For BaZr0.8Sn0.2O3, $E_g$ = 4.5 eV.

Zr3Al3C5 is a metal ($E_g$ = 0 eV).

Zirconium(IV) silicate (ZrSiO4) has a wider forbidden gap (6.5 eV) than bismuth zirconate (Bi2Zr2O7) (2.27 eV).